[lab-measured] MgO (Fm-3m, roughly, by the paper's assignment, on Al-doped samples, for Mg): positron lifetime in a vacancy = 180 ps